In₂S₃ is a semiconductor with a band gap of about 2.0 eV.

Cu0.55Ag0.4InTe2 is known to have a band gap of 0.89 eV.

For Cd(InTe₂)₂, the band gap is around 1.15 eV.

YInO₃ is a wide-gap material with a band gap of 3.8 eV.